KMnCuTe2 exhibits a bandgap of approximately 0.95 eV. $E_g$(Cu2ZnSiSe4) = 2.2 eV. How wide is the bandgap in CuCl? It's 3.4 eV. What is the bandgap of Ba3In2Cu2S2O5? It is approximately 1.77 eV.